The band gap is 3.9 eV for ScCuCa0.03O2, 1.2 eV for Ca2FeOsO6, 4.2 eV for calcium gallium sulfide, 1.88 eV for Ca5Sb2(NH)2, 12.65 eV for LiCAF, 3.6 eV for barium calcium tungstate (Ba2CaWO6), 6.05 eV for Na2Ca2(CO3)3, 2.08 eV for Ca3Fe2Cl2O5, 3.91 eV for ScCuCa0.01O2 and 0 eV for Ca3B6Rh8.